Measured properties

Nd2Hf2O7 (Fd-3m, ultraviolet absorption) | experimental | band gap 5.0 eV
GaAs0.827Bi0.173 (F-43m, film, optical absorption edge, 300 K) | experimental | band gap 0.55 eV
Ag2O (Pn-3m, powder, UV-Vis diffuse reflectance) | experimental | band gap 1.34 eV
Zn0.83Cd0.17Se (F-43m, zincblende, spectroscopic ellipsometry) | experimental | band gap 2.49 eV
Zn0.924Cd0.076O (P63mc, optical transmission) | experimental | band gap 3.0 eV
In0.52Al0.48As (F-43m, cathodoluminescence) | experimental | band gap 1.45 eV
CuInSSe (I-42d, powder, diffuse reflectance) | experimental | band gap 1.25 eV
Cu2NiSnSe4 (I-4, nanostructure, diffuse reflectance) | experimental | band gap 1.17 eV
Lu0.5Nd0.5VO4 (I41/amd, diffuse reflectance) | experimental | band gap 3.65 eV
CdIn2Se4 (P-42m, photocurrent spectral response in a photoelectrochemical cell) | experimental | band gap 1.55 eV
Sn0.94Cd0.06O2 (P42/mnm, film, Tauc plot) | experimental | band gap 3.7 eV
CaTaO2N (Pnma) | experimental | band gap 2.44 eV
SnSe0.97I0.03 (Pnma, doped, orthorhombic Pnma layered, diffuse reflectance, 300 K) | experimental | band gap 0.91 eV
Cs2Hg3S4 (Ibam) | experimental | band gap 2.8 eV
Al0.864Mn0.136N (P63mc, film, optical band gap) | experimental | band gap 4.95 eV
Hg3Se2Cl2 (I213, diffuse reflectance) | experimental | band gap 3.2 eV
Y2O3 (Ia-3, bixbyite) | experimental | band gap 5.5 eV
Mg(SbO3)2 (P42/mnm, powder, UV-vis diffuse reflectance) | experimental | band gap 4.05 eV
ErPdSb (F-43m, polycrystal, Arrhenius slope of high-temperature resistivity) | experimental | band gap 0.28 eV
ZrSe2 (P-3m1) | experimental | band gap 1.18 eV
NaMnPO4 (Pnma, powder, UV-vis absorption) | experimental | band gap 5.18 eV
LaS1.86Se0.14 (Pnma, optical spectroscopy) | experimental | band gap 2.5 eV
CsAu (Pm-3m) | experimental | band gap 2.5 eV
Pb0.94Ge0.06Se (Fm-3m, infrared diffuse reflectance, 295 K) | experimental | band gap 0.28 eV